The band gap is 1.67 eV for CrFeO3 and 0 eV for Cr3Ru.